composition & method & band gap [eV] \\
\hline
KNb3O8 (Cmcm, nanostructure, diffuse reflectance) & experiment & 3.46 \\
P (Cmce, orthorhombic black phosphorus (A17), optical spectroscopy) & experiment & 0.28 \\
BaZrO3 (Pm-3m, cubic perovskite, UV-visible transmittance) & experiment & 4.74 \\
SnSe2 (P-3m1, 1T layered hexagonal (trigonal), optical absorption) & experiment & 1.0 \\
ZnSe (F-43m, film, photoreflectance) & experiment & 2.69 \\
KNb3O8 (Cmcm, film, UV-visible absorbance) & experiment & 3.9 \\
CuP2 (P21/c, film, monoclinic, spectroscopic ellipsometry, 300 K) & experiment & 1.5 \\
Ca2GeGa2S6O (P-421m, optical) & experiment & 3.15 \\
ZnSe0.973O0.027 (F-43m, free-exciton photoluminescence versus temperature, 0 K) & experiment & 2.54 \\
ZnGa2Se4 (I-42m, defective stannite, optical absorption, 298 K) & experiment & 2.32 \\
ZnMoO4 (P2/c, powder, diffuse reflectance) & experiment & 3.17 \\
KTaN2 (Pbca, powder, diffuse reflectance) & experiment & 2.5 \\